LaBiSSeO has a 0.5 eV gap.

For lanthanum copper oxytelluride (LaCuOTe), $E_g$ = 2.31 eV.